{"formula": "Fe (Im-3m, film, 4.3 nm): Magnetoelastic coupling coefficient B2 of a 30-monolayer bcc Fe(001) film on GaAs(001), uncertainty 1.4 MJ/m3: slope of the magnetic anisotropy energy density with engineering shear strain, in f = B2(a1 a2 e6 + a1 a3 e5 + a2 a3 e4), measured for in-plane shear by switching the magnetization between [110] and [1-10]. In a cubic crystal, positive means that tensile strain along [111] makes [111] a harder magnetic axis", "source": "experimental", "value [MJ/m3]": 8.4}
{"formula": "Fe (Im-3m): Magnetoelastic coupling coefficient B2 of bulk bcc Fe: slope of the magnetic anisotropy energy density with shear strain, in f = B2(a1 a2 e6 + a1 a3 e5 + a2 a3 e4), with a the magnetization's direction cosines and e the engineering shear strains. Positive means that tensile strain along [111] raises the energy of magnetization along [111] relative to directions perpendicular to it", "source": "experimental", "value [MJ/m3]": 7.83}